compound & method & band gap [eV] \\
\hline
Xe (Fm-3m, exciton series limit in absorption and reflection) & experiment & 9.3 \\
Sr3Sc2Cu2S2O5 (I4/mmm, polycrystal, diffuse reflectance, 295 K) & experiment & 3.3 \\
Cs1.96K0.04AgBiBr6 (Fm-3m, diffuse reflectance, 300 K) & experiment & 1.8 \\
Hf0.97Cu0.03S2 (P-3m1, photoconductivity spectrum) & experiment & 2.1 \\
GaN (F-43m, film, absorption edge in photoluminescence excitation, 7 K) & experiment & 3.3 \\
AgBr (Fm-3m, an indirect gap, at 4.2 K, by optical absorption, on a pure crystal) & experiment & 2.7 \\
ZnO (P63mc, film, wurtzite, UV-vis spectrophotometry) & experiment & 3.3 \\
Zn0.71Mg0.29O (P63mc, film, room-temperature ellipsometry) & experiment & 4.1 \\
Zn(CrSe2)2 (Fd-3m, optical, 295 K) & experiment & 1.3 \\
C22H14 (P-1, film, 10 nm, transport gap from low-energy inverse photoemission onset and published UPS onset) & experiment & 2.6 \\
YTaO4 (C2/c, transmittance) & experiment & 5.0 \\
Mo0.1W0.9S2 (R3m, nanostructure, 1 layer, scanning tunnelling spectroscopy, 295 K) & experiment & 2.4 \\
Gd2O3 (Ia-3, nanostructure, diffuse reflectance) & experiment & 5.1 \\
In0.8Ga0.2As (F-43m, zinc blende, photoluminescence, 77 K) & experiment & 0.6 \\
Ca(FeO2)2 (Pnma, powder, diffuse reflectance) & experiment & 1.9 \\
Ag2WO4 (Fd-3m, powder, diffuse reflectance) & experiment & 3.2 \\